Table 7. Band gap of some solids
Material	Eg (eV)
cobalt monogermanide (CoGe)	0
Hf3Co(CuS4)2	0.22
CoU6	0
bismuth cobaltite	1.7